The energy gap is 2.0 eV for Cu₃V₂O₈, 5.5 eV for NaSc(SeO₃)₂, 0.33 eV for Tb₄Ti(SeO)₄ and 1.69 eV for Ce₄Se₃O₄.